Technetium (Tc) is a metal, with no band gap.

What is the band gap of CsCdTbSe3? It is around 2.67 eV.

Terbium(IV) oxide (TbO2)'s band gap is approximately 2.0 eV.

With a band gap of 3.0 eV, Lu0.5Tb0.5VO4 is a semiconductor.

For Tb2Al3Si2, the band gap is zero.

Mo6S8Tb has no band gap: it is a metal.